compound	value (measured) [muB]
SrFeO2 (P4/mmm, powder, 10 K): Ordered magnetic moment per Fe atom at 10 K in the G-type antiferromagnetic state of SrFeO2 (neighbouring spins antiparallel within and between the FeO2 planes, lying perpendicular to c)	3.6
Ag (Fm-3m): Saturation magnetic moment per Mn atom dissolved in silver at 426 atomic ppm Mn (product gS, from high-field magnetization at 0.5-4.2 K extrapolated linearly to 1/H = 0; uncertainty 0.06)	5
Fe3Si (Fm-3m, 295 K): Ordered moment of a Mn atom on the B site (8 Fe neighbours) of Fe3-xMnxSi with x = 0.55, at room temperature, parallel to the Fe moments	1.42
Mn3Ge (P63/mmc, 10 K): Ordered moment per Mn atom in the coplanar anti-chiral 120° (inverse triangular, k = 0) antiferromagnetic state, at 10 K in zero field	2.2
FePd3 (Pm-3m): Ordered magnetic moment on one Fe atom of Pd3Fe in the chemically disordered fcc phase (A1, Fm-3m); the L12-ordered (Pm-3m) phase has 3.100 muB in the same table	2.98
Ba(MnAs)2 (I4/mmm, powder, 10 K): Ordered moment per Mn atom at 10 K in the G-type antiferromagnetic ground state (nearest Mn neighbours antiparallel both within a plane and between successive planes; moments along c)	3.88
NaMnF4 (P21/c, powder, 4 K): Ordered moment per Mn atom at 4 K in the antiferromagnetic state (magnetic cell doubled along a, spins about 16° out of the layer plane)	3.52
V3S4 (C2/m, powder, 1.9 K): Average ordered antiferromagnetic moment per cation in the fully occupied, V-rich MS2 layer at 1.9 K, in V3S4 with one third of the V replaced by Fe (FeV2S4)	0.17